Hg2Mg has no gap: it is a metal.

Going from Mg3Sb1.2Bi0.8 to Mg2Ge, the gap rises from 0.24 eV to 0.54 eV.

For HgMg2, the gap is zero.